composition, source, value [kJ/mol]
"CeO2 (Fm-3m, powder): Partial molar enthalpy of oxygen incorporation (per mole of O atoms from O2 gas, oxidising Pr3+ to Pr4+; negative is exothermic) in oxygen-deficient CeO2 with 20% of Ce replaced by Pr, at 800-950 °C", lab-measured, -73
"CeO2 (Fm-3m, powder): Partial molar enthalpy of oxygen incorporation (per mole of O atoms from O2 gas, filling vacancies and oxidising Pr3+ to Pr4+; negative is exothermic) in CeO2 with 20% of Ce replaced by Pr, at oxygen deficiency δ = 0.08", lab-measured, -93